DyMo6S8 is a metallic conductor, and has no band gap.

Another example is Fe2Mo3O8, with a band gap of 1.0 eV.

NaMo6S8 has no band gap: it is a metal.

What is the band gap of CeMo2Si2C? It has none, as it is a metal.

The band gap of SnMo6Se8 is 0 eV, as it is metallic.

The band gap of MoIr is 0 eV, as it is metallic.